K2BaP2S6
Band gap: 4.1 eV

manganese selenophosphate (MnPSe3)
Band gap: 2.27 eV

sodium manganese phosphate
Band gap: 5.18 eV

Ga0.51In0.49P
Band gap: 1.9 eV